The bandgap of GaAs0.4P0.6 is around 2.1 eV. Tb₄GaSbS₉ is a semiconductor. Its bandgap is 2.44 eV. The conduction band of Ga0.877In0.123As0.112Sb0.888 lies 0.58 eV above its valence band. Going from GaSe to Zn0.12Mn0.88Ga2Se4, the bandgap rises from 2.05 eV to 2.65 eV. PuGa₃ is a metal ($E_g$ = 0 eV). The bandgap of Mn₂Ga is 0 eV, as it is metallic. The bandgap of ZrNi₂Ga is 0 eV, as it is metallic. With a bandgap of 1.9 eV, GaInP₂ is a semiconductor. NbNi₂Ga is metallic, so its bandgap is 0 eV.